{"formula": "MnSe (F-43m)", "source": "experimental", "unit cell": "a = 5.82 Å, 24.64 Å³ per atom"}
{"formula": "Al2CdS4 (Fd-3m, powder)", "source": "experimental", "unit cell": "a = 10.24 Å"}
{"formula": "KNaNb2O6 (Amm2, 295 K)", "source": "experimental", "unit cell": "a = 3.946 Å, b = 5.642 Å, c = 5.673 Å"}
{"formula": "U2H6C2O13 (P21/c, 296 K)", "source": "experimental", "unit cell": "12.27 Å³ per atom"}
{"formula": "MoRh3 (P63/mmc)", "source": "experimental", "unit cell": "a = 5.456 Å, c = 4.35 Å, 14.02 Å³ per atom"}
{"formula": "SrZn2P2 (P-3m1, powder)", "source": "experimental", "unit cell": "a = 4.1 Å"}
{"formula": "Rb4Zr3Se14 (C2/c, 153 K)", "source": "experimental", "unit cell": "29.84 Å³ per atom"}
{"formula": "CoHg(SCN)4 (I-4)", "source": "experimental", "unit cell": "a = 11.109 Å"}